LaFS0.11Se0.89 has a 2.23 eV band gap.

Zn2NF exhibits a band gap of 2.8 eV.

The accepted value for the band gap of CF0.5 is around 2.2 eV.

Hg3TaF6 is a metallic conductor, and has no band gap.